What is the forbidden gap of silver gallium selenide (AgGaSe2)? It is around 1.8 eV. It takes around 1.9 eV to lift an electron across the forbidden gap of AgHgAsS3. AgCd2GaSe4 and silver orthothioantimonite have forbidden gaps of 1.7 and 1.8 eV, respectively. Silver subfluoride is metallic, so its forbidden gap is 0 eV. AgAl0.2Ga0.8O2 is a semiconductor whose forbidden gap is around 2.31 eV. AgLaSiS4 (P21/c) exhibits a forbidden gap of about 3.33 eV. The valence and conduction bands of La5Ti2AgS5O7 are separated by about 2.2 eV. AgMo6S8 has no forbidden gap: it is a metal. Pb10Ag3Sb11S28 is a semiconductor whose forbidden gap is about 1.39 eV.